The accepted value for the band gap of MgSn(OH)6 is 4.09 eV.

CuFeO2 is a semiconductor. Its band gap is 1.5 eV.

How wide is the band gap in TiOCl? It's about 1.8 eV.

$E_g$(NaVO3) = 3.1 eV.

Sb5O7I is a wide-gap material whose band gap is 3.3 eV.

Take the band gap of TeO2 to be 3.8 eV.